| Crystal | Bandgap (eV) |
|---|---|
| CsCdTmTe₃ | 2.01 |
| CsCdCl₃ | 4.75 |